Table 9. Bandgap of some solids
Material	E_g (eV)
La₂Se₃	2.3
KAg₃Se₂	1.0
ZnSc2S2.8Se1.2	1.83
SnS1.2Se0.8	1.71
In2FeS3.6Se0.4	1.33
CdGa₂Se₄	2.43